Band gap
- CuInSe₂: 1.02 eV
- Zn₄In₂S₇: 2.79 eV